For CeScO3, $E_g$ = 2.91 eV.

Cs2NaLa0.995Ce0.005Br6 possesses an energy gap of about 5.95 eV.